LaRh2 (Fd-3m) by measurement -> unit cell a = 7.628 Å, 18.49 Å³ per atom
YCl3 (C2/m) by measurement -> unit cell 31.05 Å³ per atom
C14H10Cl4FeS9 (P-1) by measurement -> unit cell a = 7.815 Å, b = 8.736 Å
Ca0.001Pb0.999CO3 (Pnma) by measurement -> unit cell a = 6.144 Å, b = 5.182 Å, c = 8.495 Å
RbAu(IO3)4 (C2, 293 K) by measurement -> unit cell a = 13.538 Å, b = 5.474 Å, c = 8.394 Å
Sr2H6C4O4F (C2, 298 K) by measurement -> unit cell 12.45 Å³ per atom
C6H5ON3 (P21/c, 100 K) by measurement -> unit cell 9.89 Å³ per atom
ScGePt (Pnma) by measurement -> unit cell a = 6.585 Å, b = 4.215 Å, c = 7.414 Å
MgRh (Pm-3m) by measurement -> unit cell a = 3.099 Å, 14.88 Å³ per atom
Nb0.2Ta0.8Se2 (P63/mmc) by measurement -> unit cell a = 3.438 Å, c = 12.75 Å
C14H20Cl2Cu3N4O12 (P21/c, 100 K) by measurement -> unit cell 10.00 Å³ per atom
H6C6IN (P32, 100 K) by measurement -> unit cell a = 11.295 Å, c = 4.532 Å, 11.92 Å³ per atom